Band gap
- TmMo₆Se₈: 0 eV
- Mo₃Os: 0 eV
- NdMo₆S₈: 0 eV
- TmMo₆S₈: 0 eV
- MoGe₂: 0 eV
- TlMo₆Se₈: 0 eV
- MoH₂Te₂O₈: 3.39 eV
- Na₂Te₃Mo₃O₁₆: 2.95 eV
- Mo₂Re: 0 eV
- K0.3MoO3: 0.15 eV